For VO2, $E_g$ = 0.65 eV. The band gap in YbV2BiO8 amounts to 2.6 eV. How wide is the band gap in Lu0.5Yb0.5VO4? It's 3.66 eV. Mn2V2O7 possesses a band gap of 1.75 eV.